Values from experiment

[experimental] YbIn2Au (Cmcm): unit cell = a = 4.559 Å, b = 10.764 Å, c = 7.552 Å, 23.16 Å³ per atom
[experimental] Ti3Al0.57Sn0.43C2 (P63/mmc): unit cell = a = 3.099 Å, c = 18.607 Å
[experimental] ZnH14C6O9 (P21/c, 298 K): unit cell = 8.33 Å³ per atom
[experimental] LaClO (P4/nmm): unit cell = a = 4.117 Å, c = 6.881 Å
[experimental] DyPt2Al3 (Cmmm, polycrystal, 295 K): unit cell = a = 10.813 Å, b = 18.727 Å, c = 4.139 Å
[experimental] Ca2CuO3 (Immm, polycrystal): unit cell = b = 3.78 Å
[experimental] LaAl3As2H6O14 (R-3m): unit cell = a = 7.032 Å, c = 16.515 Å, 9.07 Å³ per atom
[experimental] C8H5NiS5 (P21, 293 K): unit cell = a = 5.918 Å, b = 7.933 Å, c = 11.732 Å